The accepted value for the bandgap of NaSn0.5Mn0.5S2 is 0.7 eV. Cu2Tl2SnS4 is a semiconductor. Its bandgap is 1.4 eV. The accepted value for the bandgap of Li2SrSnS4 is around 3.1 eV. The accepted value for the bandgap of strontium orthostannate is 4.6 eV. Cs2SnCl2.97Br3.03's bandgap is 3.59 eV. Ni3Sn2S2 has a bandgap of 0 eV. It is a metal. Cu2ZnSn0.5Si0.5S4 is characterized by a bandgap of about 1.7 eV. Rb2Sn2S8's bandgap is around 2.16 eV. It takes about 1.39 eV to lift an electron across the bandgap of CdTl2SnSe4. LaRhSn has no bandgap: it is a metal.